The band-gap energy is 2.23 eV for LaFS0.11Se0.89, 1.43 eV for Cd5Te4Se, 1.28 eV for Tl2HgGeSe4, 3.06 eV for K2Mg0.5Zn2.5Se4, 0.9 eV for AgAsSe2 and 2.48 eV for NaInS0.5Se1.5.